Table 3. Band gap of some solids
Material	E_g (eV)
GeS0.46Se0.54	1.36
RbBiGeS4	2.23